Values from experiment

By experiment, one obtains for MnAlF5 (Cmcm) a unit cell of a = 3.584 Å, b = 9.854 Å, c = 9.537 Å, 12.03 Å³ per atom.
By experiment, one obtains for (Ta0.05Ti0.95)3AlC2 (P63/mmc) a unit cell of a = 3.09 Å, c = 18.601 Å.